K2ZnS2 exhibits a band gap of 3.9 eV. What is the band gap of In4S5? It is 0.9 eV. The band gap of LaYbS3 (1.6 eV) is narrower than that of Ba3GeTeS4 (2.5 eV).